Bandgap
- strontium monoxide: 5.8 eV
- Sr₂ZnCu₂(SeO)₂: 2.16 eV
- SrCu₂Sb₂: 0 eV
- Sr₂Co(BO₃)₂: 3.5 eV
- SrGeOSe₂: 3.16 eV
- SrPt₂: 0 eV